| Material | Eg (eV) |
|---|---|
| HfS1.66Se0.34 | 1.73 |
| TlSbSe2 | 0.82 |
| PbTe0.45Se0.35S0.2 | 0.34 |
| Tl6SeI4 | 1.86 |